Table 3. Band gap of some solids
Material	Eg (eV)
GaP0.5As0.5	2.03
TlSbP2Se6	1.68
SiP	1.71
FeP2	0.37
Ag3PS4	2.43
Sn3PO4F3	4.31